Band gap
- Ho4O4Se3: 1.34 eV
- Cu2Se: 1.2 eV